Ca₂InN is a metallic conductor, and has no band gap. Ca₂CdTeO₆ is characterized by a band gap of about 3.9 eV.